Experimental results

composition & method & band gap [eV] \\
\hline
Ga2Ru (Fddd, polycrystal, 95% dense, Arrhenius fit of resistivity above 500 K) & experiment & 0.36 \\
BiOCl (P4/nmm, powder, tetragonal, UV-vis diffuse reflectance spectroscopy, 300 K) & experiment & 3.26 \\
LiNb0.94Ta0.06O3 (R3c, ferroelectric solid solution, UV-vis absorption) & experiment & 3.87 \\
Nb2O5 (P2/m, nanostructure, monoclinic H-Nb2O5, optical extinction spectroscopy) & experiment & 3.07 \\
WO3 (P6/mmm, nanostructure, UV-vis diffuse reflectance) & experiment & 2.81 \\
Sr2NiTeO6 (C2/m, powder, diffuse reflectance) & experiment & 3.97 \\
Gd2CuO4 (I4/mmm, powder, diffuse reflectance) & experiment & 1.41 \\
BiOCl (P4/nmm, optical gap) & experiment & 3.4 \\